Band gap
- ScCuS2: 2.05 eV
- Cu2GeS2.4Se0.6: 1.57 eV
- Cu6PS5Br: 2.2 eV
- InCuSeS: 1.2 eV